Another example is CsPb2Cl5, with a gap of 4.27 eV. Cs2SnCl2.68Br3.32 has a 3.55 eV gap.